KCl is known to have a band gap of 8.5 eV.

K3Sb (α) possesses a band gap of about 1.1 eV.

How wide is the band gap in KCuCe2S6? It's around 1.8 eV.

K2Ag2GeSe4 is known to have a band gap of 2.0 eV.

K3GeS3(OH)(H2O) and KCaF3 have band gaps of 3.7 and 10.86 eV, respectively.

The band gap of K2CsSb is about 1.0 eV.

K0.8Ti1.73Li0.27O4 has a 3.79 eV band gap.

For K2TeI6, the band gap is 1.38 eV.

How wide is the band gap in K2Sn2S5? It's 2.36 eV.